What is the band gap of magnesium thioaluminate (MgAl2S4)? It is about 4.14 eV.

Al5C3N has a 2.2 eV band gap.